Mg2Cu has no bandgap: it is a metal.

Cd3Mg is metallic, so its bandgap is 0 eV.

LiLaMgWO6 exhibits a bandgap of about 3.7 eV.

E_g(Mg3Pb3TeP2O14) = 4.96 eV.

For magnesium silver antimonide, E_g = 0.16 eV.

Na4MgSi2Se6 has a bandgap of around 2.85 eV.

How wide is the bandgap in magnesium oxide? It's 7.8 eV.

Lutetium oxide is an insulator with a bandgap of around 5.5 eV.

Another example is Lu0.5Nd0.5VO4, with a bandgap of 3.65 eV.

How wide is the bandgap in lutetium manganite (LuMnO3)? It's approximately 1.1 eV.